What is the forbidden gap of Mo7Ir3? It has none, as it is a metal.

Y2Ir2O7 is a narrow-gap material. Its forbidden gap is approximately 0.4 eV.

UIrSi3 is metallic, so its forbidden gap is 0 eV.

Sn4Ir is a metal, with no forbidden gap.